The bandgap of KThCuS3 is approximately 2.95 eV. Copper tantalum nitride ($E_g$ = 1.5 eV) is a semiconductor. The bandgap is 2.2 eV in BaCu3GaS4, against 0.88 eV in Cu3AsSe4 (I-42m).